What is the bandgap of Dy? It has none, as it is a metal.

Dy2O2Bi has no bandgap: it is a metal.

It takes 2.03 eV to lift an electron across the bandgap of TlDyP2Se6.

With a bandgap of about 4.52 eV, Ba2DySbO6 is a wide-gap material.